Measured properties

compound	electronic permittivity (experimental)
CsF (Fm-3m, 293 K)	2.16
CuAlO2 (R-3m, in the basal plane)	5.1
CrSi2 (P6422)	30